For SnCl2, $E_g$ = 3.9 eV.

How wide is the energy gap in Sb4Cl2O5? It's 3.4 eV.

For CsPb2Cl5, the energy gap is 4.27 eV.

Pb2Pd(SeO3)2Cl2 ($E_g$ = 1.96 eV) is a semiconductor.

It takes 3.0 eV to lift an electron across the energy gap of Cs3Sb2Cl9.

$E_g$(KClO3) = 8.0 eV.